La₃Ru₈B₆
Band gap: 0 eV

CsB₃O₅
Band gap: 7.42 eV

Li₂B₄O₇
Band gap: 10.1 eV

Cd₁₂Ge₁₇B₈O₅₈
Band gap: 4.27 eV

B₁₂Sc
Band gap: 0 eV

Nb₅SiB₂
Band gap: 0 eV

RbZn₂BBr₂O₃
Band gap: 5.79 eV

Cs₃BAs₂
Band gap: 1.8 eV

YRh₄B₄
Band gap: 0 eV

LaBS₃
Band gap: 3.18 eV